Neon's band gap is approximately 21.58 eV. Lu0.5Nd0.5VO4 is known to have a band gap of 3.65 eV. The band gap of neodymium orthochromite (NdCrO3) is 3.1 eV. Neodymium indium oxide (NdInO3) is characterized by a band gap of around 4.13 eV. NdCuTeO is known to have a band gap of around 2.26 eV. The conduction band of NdSF lies 2.6 eV above its valence band.